Measured properties

ZnO (P63mc, nanostructure, UV-vis absorption with integrating sphere) by measurement -> band gap 3.2 eV